The band gap is 1.75 eV for CuBi2O4, 1.75 eV for BiOBr0.125I0.875, 2.52 eV for Hg4BiS2Cl5, 2.59 eV for Bi4MoWO12, 0 eV for YBi and 3.3 eV for Bi0.5Na0.5TiO3.